For OsV₃, the forbidden gap is zero. YOs₄P₁₂ is a metal, with no forbidden gap. SrOs₄As₁₂ has no forbidden gap: it is a metal. Osmium tetraphosphide (OsP₄) is a narrow-gap material whose forbidden gap is 0.4 eV. IrOs₃ is a metallic conductor, and has no forbidden gap. OsAs₂ has a forbidden gap of approximately 0.9 eV. Osmium disilicide (OsSi₂) ($E_g$ = 1.4 eV) is a semiconductor. Cadmium osmate's forbidden gap is 0.08 eV. RbOs₂O₆ has no forbidden gap: it is a metal. Osmium diphosphide (OsP₂) is a semiconductor whose forbidden gap is around 1.2 eV.